What is the bandgap of Pb2MoO5? It is 4.25 eV. Mo5SiB2 is metallic, so its bandgap is 0 eV. The bandgap of ErMo6S8 is 0 eV, as it is metallic. The bandgap of Mo6S6Br2 is 0 eV, as it is metallic. Mo is a metal, with no bandgap. MoRe is metallic, so its bandgap is 0 eV. Mo7Ir3 is a metal ($E_g$ = 0 eV). For Gd2MoO6, $E_g$ = 3.28 eV. $E_g$(La2MoO6) = 3.65 eV. LiMo6Se8 is a metal, with no bandgap.